Some typical values of the band gap are 3.39 eV for Nb3O7F, 0 eV for Nb2B5, 2.39 eV for CrNbO4 and 1.8 eV for K7NbAs4.